{"formula": "Mn3NiN (Pm-3m, powder): Néel temperature (non-collinear antiferromagnetic order) at zero strain: the cubic polycrystalline target (a = 3.8805 A) that is the reference for the biaxially strained films", "source": "lab-measured", "value [K]": 235}
{"formula": "FeB (Pnma): Approximate ferromagnetic Curie temperature of Fe0.5Ni0.5B (50% of Fe replaced by Ni), from a broad ac-susceptibility anomaly; lowered from 590 K in FeB", "source": "lab-measured", "value [K]": 225}
{"formula": "ScFe2 (P63/mmc): Curie temperature of C14 ScFe2 at ambient pressure, below which it is ferromagnetic (Fe spins parallel)", "source": "lab-measured", "value [K]": 540}
{"formula": "YB6 (Pm-3m): Superconducting ordering temperature of slightly boron-deficient YB6 of composition YB5.9; it rises with further boron deficiency, to 7.6 K at YB5.7", "source": "lab-measured", "value [K]": 6.6}
{"formula": "Nb3Rh (Pm-3n): Superconducting transition temperature of A15 Nb3Rh with 10% of the Rh atoms replaced by Pd (2.64 K without Pd in the same series)", "source": "lab-measured", "value [K]": 2.55}
{"formula": "Sm(MnSi)2 (I4/mmm): Neel temperature (antiferromagnetic order of the Mn moments) with 40% of Si replaced by Ge, down from 432 K for SmMn2Si2 in the same study", "source": "lab-measured", "value [K]": 412}
{"formula": "CrCuSe2 (R3m): Néel temperature (sharp antiferromagnetic cusp in magnetization) with all Se replaced by S, CuCrS2; every Se-containing CuCr(S,Se)2 sample shows only a broad maximum and spin-glass-like freezing", "source": "lab-measured", "value [K]": 38}
{"formula": "Fe (Im-3m): Curie temperature of bcc Fe: ferromagnetic order (parallel spins) below it, paramagnetic above", "source": "lab-measured", "value [K]": 1043.2}
{"formula": "VAu4 (I4/m, polycrystal): Curie temperature of ferromagnetic order in chemically ordered Au4V, from the critical divergence of the muon spin relaxation rate (uncertainty 0.2 K)", "source": "lab-measured", "value [K]": 42}
{"formula": "Sb2Te3 (R-3m, film): Ferromagnetic Curie temperature of Sb1.58Cr0.42Te3 (easy axis along c)", "source": "lab-measured", "value [K]": 125}
{"formula": "TaSe2 (P63/mmc): Charge-density-wave ordering temperature of 2H-TaSe2 with 5% of the Ta (nominal) replaced by Pt, approximate, from a hump in the resistivity (one rough value is given for both 5% and 10% Pt; the order is absent at 20% Pt)", "source": "lab-measured", "value [K]": 100}
{"formula": "Ta2Se8I (I422): Charge-density-wave (Peierls) ordering temperature of unsubstituted (TaSe4)2I (x = 0), the reference for replacing Ta by Nb; the x = 1 end member (NbSe4)2I orders at 210 K", "source": "lab-measured", "value [K]": 263}
{"formula": "CaTiO3 (I4/mcm, powder): Temperature above which Ca0.4Sr0.6TiO3 (60% of Ca replaced by Sr) has the tetragonal I4/mcm octahedral-tilt order, on heating from orthorhombic Pbcm; the transition spans 330–380 K", "source": "lab-measured", "value [K]": 380}
{"formula": "MnGaCo2 (Fm-3m): Curie temperature of ferrimagnetic Co1.2MnGa1.8 (40% of the Co replaced by Ga), the minimum of the Ga-for-Co series, down from 677 K in ferromagnetic Co2MnGa", "source": "lab-measured", "value [K]": 150}
{"formula": "Ca5(IrO4)3 (P-62m): Antiferromagnetic ordering temperature (uncertainty 1 K) of Ca5Ir3O12 with 11% of the Ca replaced by Sr, (Ca0.89Sr0.11)5Ir3O12; the temperature itself, not a shift", "source": "lab-measured", "value [K]": 9}
{"formula": "MgCu2O3 (Pmmn): Antiferromagnetic ordering temperature of undoped MgCu2O3, the x = 0 reference of the Li-doped series Mg(1-x)Li(x)Cu2O3, in which it falls to 7.5 K at x = 0.30", "source": "lab-measured", "value [K]": 94}